LuCo₃B₂ is a metallic conductor, and has no band gap. NbB₂ has a band gap of 0 eV. It is a metal. TiB₂ is a metallic conductor, and has no band gap. B₂Ir₃Th has no band gap: it is a metal. Nb₂B₅ has no band gap: it is a metal. What is the band gap of Ta₇Fe₃B₈? It has none, as it is a metal. LiBO₂ is an insulator whose band gap is approximately 7.56 eV. NaB₃P₂S₁₀ (Eg = 3.42 eV) is a wide-gap material. What is the band gap of Cr₂B₅? It has none, as it is a metal. The valence and conduction bands of BP are separated by 2.0 eV.